For Y2AlGe3, the energy gap is zero.

The energy gap is 4.6 eV in Ge0.969Ga0.026Mo0.005O2, against 1.71 eV in KEuGeS4.

The conduction band of K2Cu2GeS4 lies 2.3 eV above its valence band.

How wide is the energy gap in Cu2.07Zn1.06Ge0.86Si0.10Se4? It's about 1.36 eV.

For Sr3GeOS4, the energy gap is approximately 4.1 eV.